Values from experiment

Eu3B2O6 (R-3c, powder) was studied experimentally, and its unit cell equals a = 9.069 Å, c = 12.542 Å.
Sr2CoReO6 (I4/m, powder) was studied experimentally, and its unit cell equals a = 5.563 Å, c = 7.952 Å.
BaBe2Si2O7 (Pmn21, 293 K) was studied experimentally, and its unit cell equals a = 11.649 Å, b = 4.918 Å, c = 4.675 Å, 11.16 Å³ per atom.
As measured, H3C6Se4N3Cl (P21/c, 296 K) is found to have a unit cell of 14.73 Å³ per atom.
C6N12O16 (P21/c, 298 K) was studied experimentally, and its unit cell equals a = 9.667 Å, b = 9.63 Å, c = 9.056 Å.
As measured, Cr2S3O12 (R-3) is found to have a unit cell of a = 8.124 Å, c = 21.944 Å, 12.30 Å³ per atom.
As measured, NiSbSe (P213) is found to have a unit cell of a = 6.09 Å.
As measured, ScH2 (Fm-3m) is found to have a unit cell of a = 4.783 Å, 9.12 Å³ per atom.
TiSe2 (P-3m1, powder, 1T) was studied experimentally, and its unit cell equals a = 3.537 Å, c = 6.007 Å.
As measured, CuSi2P3 (I-4m2) is found to have a unit cell of a = 3.711 Å, c = 5.199 Å.
C42H40F4N4S2 (P-1, 293 K) was studied experimentally, and its unit cell equals a = 7.103 Å, b = 8.078 Å, c = 17.592 Å.
InSeI (I41/a) was studied experimentally, and its unit cell equals a = 18.618 Å, c = 10.094 Å, 36.45 Å³ per atom.
C5H4NO2 (P-1, 296 K) was studied experimentally, and its unit cell equals 9.54 Å³ per atom.
ErCr6Ge6 (P6/mmm) was studied experimentally, and its unit cell equals a = 5.149 Å, c = 8.264 Å.
PuI4O12 (P42/n, 193 K) was studied experimentally, and its unit cell equals a = 9.869 Å, c = 5.286 Å, 15.14 Å³ per atom.
Yb4Rh7As6 (Im-3m) was studied experimentally, and its unit cell equals a = 8.254 Å.
As measured, C14H20CuF12N2O2 (P2/c, 295 K) is found to have a unit cell of a = 12.078 Å.
C4H8N2O4 (C2/m) was studied experimentally, and its unit cell equals a = 8.205 Å, b = 10.506 Å, c = 4.146 Å.
As measured, Mn7As4Cl2O16 (Pbca, 293 K) is found to have a unit cell of a = 8.232 Å, b = 8.567 Å, c = 22.562 Å, 13.72 Å³ per atom.
As measured, GeCo2O4 (Fd-3m, powder, cubic normal spinel) is found to have a unit cell of a = 8.319 Å.
As measured, CaWO4 (I41/a) is found to have a unit cell of a = 5.243 Å, c = 11.374 Å, 13.03 Å³ per atom.
As measured, V2Ni(PO5)2 (P21/c) is found to have a unit cell of a = 6.297 Å, b = 7.23 Å, c = 7.421 Å.
As measured, ThIn3 (Pm-3m) is found to have a unit cell of a = 4.96 Å, 30.51 Å³ per atom.
Cu2V2O7 (Fdd2, powder, alpha, orthorhombic) was studied experimentally, and its unit cell equals a = 8.402 Å, b = 20.67 Å, c = 6.444 Å.
As measured, C14H18CoN2O5 (P1, 130 K) is found to have a unit cell of 11.22 Å³ per atom.
As measured, C5H5NO (P21/c, 150 K) is found to have a unit cell of 9.93 Å³ per atom.
As measured, Sr2ScFeAsO3 (P4/nmm) is found to have a unit cell of a = 4.049 Å.
SrLiB3S6 (Cc) was studied experimentally, and its unit cell equals 20.75 Å³ per atom.
InAs (P63mc, nanostructure) was studied experimentally, and its unit cell equals a = 4.274 Å, c = 7.025 Å.
As measured, BaFe1.84Co0.16As2 (I4/mmm, 295 K) is found to have a unit cell of a = 3.964 Å, c = 12.98 Å.
As measured, C3H7O2NS (P212121, 30 K) is found to have a unit cell of a = 5.416 Å, b = 8.143 Å, c = 11.937 Å, 9.40 Å³ per atom.
GdMnO3 (Pnma, orthorhombic distorted perovskite (Pbnm), Pbnm setting) was studied experimentally, and its unit cell equals a = 5.318 Å, b = 5.866 Å, c = 7.431 Å.